Table 4. Gap of some solids
Material	Eg (eV)
Cs₂PdBr₆	1.6
BaPd(IO₃)₄	1.97
YbPd	0
K₂PdCl₄	1.83
Pd₅B₂	0
TaPdTe₅	0